The bandgap in Li₂RuO₃ amounts to 0.11 eV.

For CsMg0.25W1.75O6, $E_g$ = 3.5 eV.

Another example is Te₂P₂O₉, with a bandgap of around 4.3 eV.

Sr₂NiTeO₆ has a 3.71 eV bandgap.